Table 5. Band gap of some solids
Material	E_g (eV)
AgLu	0
AgTlTe₂	0.6
disilver oxide	1.2
pentasilver orthoperiodate	1.4